Experimental results

Measurements on TaSi2 (P6422) yield an elastic constant C13 of 90 GPa.
Measurements on MnF2 (P42/mnm, 295 K) yield an elastic constant C13 of 71 GPa.
By experiment, one obtains for GaN (P63mc, wurtzite, 0 K) an elastic constant C13 of 104 GPa.
By experiment, one obtains for Hf (P63/mmc) an elastic constant C13 of 66 GPa.
Measurements on SiO2 (P42/mnm) yield an elastic constant C13 of 192 GPa.
Measurements on MgF2 (P42/mnm, 300 K) yield an elastic constant C13 of 64 GPa.
By experiment, one obtains for VSi2 (P6222) an elastic constant C13 of 68 GPa.
Measurements on KClO4 (Pnma) yield an elastic constant C13 of 10 GPa.
Measurements on Re (P63/mmc, 300 K) yield an elastic constant C13 of 206 GPa.